Some typical values of the band gap are 2.5 eV for manganese germanium nitride (MnGeN2), 0 eV for La2Rh3Ge5, 2.3 eV for K2Cu2GeS4 and 0 eV for Ce(AgGe)2.